Values from experiment

- Ti (Im-3m): Density of single-phase bcc (beta) titanium from x-ray diffraction at a shock pressure of 71.1 GPa (a hot, shock-compressed state, not cold hydrostatic compression); density rises with pressure: value (measured) 6.474 g/cm3
- B2O3 (P3121): Density of B2O3 after the change from trigonal B2O3-I (P3121) to orthorhombic B2O3-II (Cmc21), at ambient conditions; it rises from 2.55 g/cm3 in B2O3-I: value (measured) 3.11 g/cm3